The band gap of Sn3Th is 0 eV, as it is metallic. AuTeI is characterized by a band gap of 0.9 eV. Bi2Te1.584S1.416 is a narrow-gap material whose band gap is 0.2 eV. Another example is SnTe, with a band gap of approximately 0.18 eV. Consider RuSbTe, which has a band gap of 0.5 eV. FeSb2Te exhibits a band gap of 0.27 eV. Cd0.9716Zn0.0284Te is a semiconductor. Its band gap is 1.53 eV. For Sc6RhTe2, the band gap is zero. BaZn(TeO3)Cl2 has a band gap of 4.48 eV. Take the band gap of TeO3 to be 3.25 eV.